Values from experiment

Experiments find that V (Im-3m) has a work function of 4.3 eV.
Experiment gives ZnSnN2 (Pna21, film, (001) face) a work function of 4.04 eV.
Experiments find that Cu2O (Pn-3m, (111) face, 90 K) has a work function of 5.17 eV.
Experiment gives TiTe2 (P-3m1, surface, (001) face, 1T-CdI2 type) a work function of 5.5 eV.
Experiment gives W (Im-3m) a work function of 4.55 eV.
Experiments find that CH6NSnCl3 (Pc, film) has a work function of 4.87 eV.
Experiment gives Y2C (R-3m, polycrystal) a work function of 2.9 eV.
Experiments find that ZnO (P63mc, surface, (001) face) has a work function of 3.7 eV.